The band gap of manganese monogermanide is 0 eV, as it is metallic. The band gap of UPt2Ge2 is 0 eV, as it is metallic.